Yb2Ni12P7 is a metallic conductor, and has no energy gap. YbSe is a semiconductor with an energy gap of 1.35 eV.